Take the band gap of RbZn₂BO₃Cl₂ to be about 6.26 eV. Rubidium tetrachloroaurate(III) (RbAuCl₄)'s band gap is 2.37 eV. The valence and conduction bands of rubidium germanium tribromide are separated by approximately 2.74 eV. Rb₂Cd(SeO₃)₂ is a wide-gap material. Its band gap is around 4.75 eV. The accepted value for the band gap of plutonium monosulphide is around 0.24 eV. PuRu₂ has no band gap: it is a metal. Pu₃S₄ exhibits a band gap of 0.5 eV. The band gap of PuRh₃ is 0 eV, as it is metallic. Plutonium beryllide is metallic, so its band gap is 0 eV. PuPt₂In₇ is a metal, with no band gap.